The band gap is 2.1 eV for UO2, 0 eV for UIrGe, 0 eV for UGa3 and 0 eV for UNi2.